Values from experiment

## Sr4Ru3O10 (Cmce, at low temperature)
Measured results
magnetic order: ferromagnetic

## EuPd3S4 (Pm-3, charge-ordered cubic palladium bronze)
Measured results
magnetic order: antiferromagnetic

## Mn4Pr3Sn4 (Immm, by neutron diffraction, on a powder)
Measured results
magnetic order: antiferromagnetic

## TlCo2Se2 (I4/mmm, in an incommensurate helix)
Measured results
magnetic order: antiferromagnetic

## Ba2Mn3Sb2O2 (I4/mmm, tetragonal layered 2322-type, 100 K)
Measured results
magnetic order: antiferromagnetic

## LaMnSi (P4/nmm, in a C-type pattern, at 4.2 K, by nuclear magnetic resonance, on a single crystal)
Measured results
magnetic order: antiferromagnetic

## EuCuP (P63/mmc, at 5 K, by neutron diffraction)
Measured results
magnetic order: ferromagnetic

## Na0.5CoO2 (Pmmn, orthorhombic Na-ordered layered Pnmm)
Measured results
magnetic order: antiferromagnetic

## Ca3Co2O6 (R-3c, with k = (0.5, −0.5, 1), at 10 K, by neutron diffraction, on a powder)
Measured results
magnetic order: antiferromagnetic

## NiMnSb (F-43m, half-Heusler, MgAgAs-type C1b)
Measured results
magnetic order: ferromagnetic

## UCoGa (P-62m, hexagonal ZrNiAl-type)
Measured results
magnetic order: ferromagnetic

## LaFe4Sb12 (Im-3)
Measured results
magnetic order: none

## ErIr2Si2 (I4/mmm, at low temperature)
Measured results
magnetic order: antiferromagnetic

## Pr (P63/mmc, a sinusoidal modulation that appears only well below 1 K, down to 0.03 K, by neutron scattering, on a single crystal)
Measured results
magnetic order: antiferromagnetic

## Er2Ti2O7 (Fd-3m, cubic pyrochlore, 0.3 K)
Measured results
magnetic order: antiferromagnetic

## Hf2Ni2Sn (P42/mnm, by magnetic susceptibility)
Measured results
magnetic order: none

## NpFe2 (Fd-3m, by magnetisation and neutron diffraction)
Measured results
magnetic order: ferromagnetic

## PuPt3 (Pm-3m, down to 2 K, by magnetic susceptibility and resistivity)
Measured results
magnetic order: antiferromagnetic

## EuZn2P2 (P-3m1, trigonal CaAl2Si2-type)
Measured results
magnetic order: antiferromagnetic

## Lu(Fe2Ge)2 (P42/mnm, in a canted pattern with k = (0, 0, 0), by neutron diffraction, at low temperature)
Measured results
magnetic order: antiferromagnetic

## DyOCl (P4/nmm, powder, tetragonal PbFCl-type, 3.5 K)
Measured results
magnetic order: antiferromagnetic

## Ca2Fe2O5 (Pnma, in a G-type pattern)
Measured results
magnetic order: antiferromagnetic

## Cr2ReO6 (P42/mnm, of the Cr moments, with k = (1/2, 0, 1/2), at 2 K, by neutron diffraction, on a powder, for Cr)
Measured results
magnetic order: antiferromagnetic

## Ga5OsU (P4/mmm, of the U moments, for U)
Measured results
magnetic order: none